Molybdenum nickel boride (Mo2NiB2) has an energy gap of 0 eV. It is a metal.

The energy gap of nickel niobate (NiNb2O6) is around 2.2 eV.

U3Bi4Ni3 is known to have an energy gap of 0.1 eV.

Consider Sr2NiTeO6, which has an energy gap of 3.71 eV.